Measured properties

Measurements on Mg2Si0.39Sn0.6Bi0.01 (Fm-3m, 295 K) yield a longitudinal speed of sound of 5.6 km/s.